With a bandgap of 2.5 eV, cesium auride is a semiconductor.

For CsPbBr1.5Cl1.5, the bandgap is around 2.72 eV.